Experimental results

NaClO3 (P213) was studied experimentally, and its unit cell equals a = 6.57 Å, 14.18 Å³ per atom. Ca2Nb2O7 (P21) was studied experimentally, and its unit cell equals b = 5.502 Å.